Bandgap
- Sm4GaSbS9: 2.23 eV
- K3Sb (α): 1.1 eV
- KHgSbSe3: 1.85 eV
- DyNiSb: 0.13 eV